What is the bandgap of PdGa₅? It has none, as it is a metal.

UNiGa is metallic, so its bandgap is 0 eV.

The accepted value for the bandgap of GaNb₄Se₈ is 0.12 eV.

How wide is the bandgap in LiGa0.55In0.45Te2? It's 1.84 eV.

It takes 2.73 eV to lift an electron across the bandgap of InGaS₃.

Li0.2Zn0.8Ge1.2Ga0.8N3 exhibits a bandgap of around 3.16 eV.